IrAsSb possesses a band gap of around 0.4 eV.

Ir3La7 is metallic, so its band gap is 0 eV.

BaSrInO3F exhibits a band gap of 4.08 eV.

CsInSe2 is a semiconductor with a band gap of 2.81 eV.